The gap is 3.6 eV for ZnTm2S4, 5.93 eV for KZn2BO3Br2, 3.9 eV for zinc iodate (Zn(IO3)2) and 1.51 eV for lithium zinc arsenide.